YNi2B2C
Energy gap: 0 eV

Nb3B4
Energy gap: 0 eV